{"formula": "La2MgNi2 (P4/mbm)", "source": "measured", "unit cell": "a = 7.645 Å"}
{"formula": "SrBi3 (Pm-3m)", "source": "measured", "unit cell": "a = 5.05 Å"}
{"formula": "HfN (Fm-3m)", "source": "measured", "unit cell": "a = 4.518 Å, 11.53 Å³ per atom"}
{"formula": "La3Si7Ni3 (Cmmm)", "source": "measured", "unit cell": "a = 4.126 Å, b = 26.167 Å, c = 4.219 Å"}
{"formula": "Ga3Ni5 (Cmmm)", "source": "measured", "unit cell": "a = 6.72 Å, b = 7.53 Å, c = 3.77 Å, 11.92 Å³ per atom"}
{"formula": "Pr2O2S (P-3m1, powder)", "source": "measured", "unit cell": "c = 6.827 Å"}
{"formula": "Fe1.4Ni0.6P2S6 (C2/m)", "source": "measured", "unit cell": "a = 5.854 Å, b = 10.149 Å, c = 6.656 Å"}
{"formula": "Ce2Br3N (I41/a)", "source": "measured", "unit cell": "a = 14.635 Å, c = 12.071 Å, 26.93 Å³ per atom"}
{"formula": "BaPdSn3 (I4mm, powder)", "source": "measured", "unit cell": "c = 11.174 Å"}
{"formula": "YH3 (P-3c1)", "source": "measured", "unit cell": "a = 6.34 Å, c = 6.6 Å, 9.57 Å³ per atom"}
{"formula": "LaInAg2 (Fm-3m)", "source": "measured", "unit cell": "a = 7.156 Å, 22.90 Å³ per atom"}
{"formula": "Li3TaO4 (C2/c)", "source": "measured", "unit cell": "9.39 Å³ per atom"}
{"formula": "Pu5Rh4 (Pnma)", "source": "measured", "unit cell": "a = 7.263 Å, b = 14.48 Å, c = 7.464 Å, 21.80 Å³ per atom"}
{"formula": "Bi (R-3m, rhombohedral layered (hexagonal setting), 300 K)", "source": "measured", "unit cell": "a = 4.546 Å, c = 11.862 Å"}
{"formula": "Eu4Sb2O (I4/mmm)", "source": "measured", "unit cell": "a = 4.919 Å, c = 17.124 Å"}
{"formula": "C6H5ClN2 (P-1, 123 K)", "source": "measured", "unit cell": "a = 6.617 Å, b = 7.655 Å, c = 8.35 Å"}
{"formula": "Li9Al4 (C2/m, 298 K)", "source": "measured", "unit cell": "17.16 Å³ per atom"}
{"formula": "CrSb2 (Pnnm, polycrystal)", "source": "measured", "unit cell": "a = 6.034 Å, b = 6.866 Å, c = 3.266 Å"}
{"formula": "K2S (Fm-3m)", "source": "measured", "unit cell": "a = 7.407 Å, 33.86 Å³ per atom"}
{"formula": "BaZrO3 (Pm-3m, film, 298.15 K)", "source": "measured", "unit cell": "a = 4.183 Å"}
{"formula": "Gd3P4Pd7 (C2/m, 293 K)", "source": "measured", "unit cell": "16.67 Å³ per atom"}
{"formula": "MnC5IO5 (Cmcm, 150 K)", "source": "measured", "unit cell": "a = 7.478 Å, b = 10.81 Å, c = 10.731 Å, 18.07 Å³ per atom"}
{"formula": "B9H8S (P21/c)", "source": "measured", "unit cell": "10.87 Å³ per atom"}
{"formula": "Sc0.33Al0.67N (P63mc, 28 nm)", "source": "measured", "unit cell": "c = 4.9 Å"}